Sn3PO5F
Forbidden gap: 3.62 eV

Sn3Th
Forbidden gap: 0 eV

Cs2SnI3Br3
Forbidden gap: 1.43 eV

CuSnCrS4
Forbidden gap: 0.9 eV

BaZnSnS4
Forbidden gap: 3.25 eV

NaSnAsS4
Forbidden gap: 2.17 eV

USn3
Forbidden gap: 0 eV

CsSn0.66Ge0.34Br3
Forbidden gap: 1.9 eV

Cs2Sn0.5Ti0.5Br6
Forbidden gap: 1.82 eV

Pb0.97Sn0.03Se
Forbidden gap: 0.24 eV